KZn2BO3Br2 ($E_g$ = 5.93 eV) is an insulator.

KAgCdS2 is known to have a bandgap of 1.92 eV.